Ce2O3's bandgap is around 2.4 eV.

For CaCe2S4, Eg = 2.15 eV.

CePt5 is a metallic conductor, and has no bandgap.

For Ce7Ni3, the bandgap is zero.

CeNi2Ge2 is a metal (Eg = 0 eV).

CeNi2Sn2 is metallic, so its bandgap is 0 eV.